C20H6F12N2S2
Gap: 2.91 eV

Cs2HgSn3S8
Gap: 2.72 eV